Reported measurements

formula	value (lab-measured) [A^3 per A2C2 formula unit]
LiC (Immm, powder): Cell volume per A2C2 formula unit (A = alkali metal) with all Li replaced by Na (x = 1, the Immm form of Na2C2, isotypic with Li2C2), up from 47.94 A^3 in Li2C2	72.22